Gap
- GeS0.39Se0.61: 1.33 eV
- CdGeP₂: 1.8 eV
- Pb0.88Ge0.12Se: 0.28 eV
- UIrGe: 0 eV
- Ca₃Ir₄Ge₄: 0 eV
- H₂O: 7.4 eV